Band-gap energy
- CaI₂: 6.0 eV
- InI₃ (P21/c): 2.71 eV
- LiIn(IO₃)₄: 4.27 eV
- Cs2SnI5.28Cl0.72: 1.38 eV
- TlSn₂I₅: 2.14 eV
- BiI0.3Br0.7: 0.2 eV